The forbidden gap is 2.91 eV for Ti0.9375V0.0625O2, 0.62 eV for trivanadium pentoxide, 2.36 eV for BaTa2V2O11, 3.7 eV for Cs2LiVO4, 3.68 eV for Lu0.5Er0.5VO4, 3.09 eV for barium pyrovanadate (Ba2V2O7), 2.4 eV for BiZn2VO6, 2.24 eV for PbTa2V2O11, 2.59 eV for Ca5Mg4(VO4)6 and 3.1 eV for lithium metavanadate (LiVO3).